Ca2SnS4 has a gap of 2.32 eV.

CaRbFe4As4 has no gap: it is a metal.

The gap of Ca5C60 is 0 eV, as it is metallic.

Ba0.928Ca0.072Si2 is a semiconductor with a gap of 1.17 eV.